The band gap of Na2MgPb is 0 eV, as it is metallic. It takes approximately 0.26 eV to lift an electron across the band gap of calcium magnesium silicide (CaMgSi). Magnesia has a wider band gap (7.8 eV) than magnesium ditantalate (4.28 eV). Another example is Mg2Ge0.8Si0.2, with a band gap of 0.71 eV. Magnesium silicon phosphide ($E_g$ = 2.03 eV) is a semiconductor. The band gap in Mg2SnS4 amounts to about 2.05 eV. Magnesium dititanate is a wide-gap material with a band gap of around 3.6 eV. Mg2Ge0.2Si0.8 is a semiconductor whose band gap is 0.79 eV. What is the band gap of LaMg6Ga6S16? It is around 3.0 eV.